Values from experiment

- Mn3Ge (P63/mmc, at 10 K, by polarised neutron diffraction, on a single crystal): direction of the moments (measured) in the basal plane
- CrAgSe2 (R3m, at 4.2 K, by neutron diffraction, on a powder): direction of the moments (measured) in the basal plane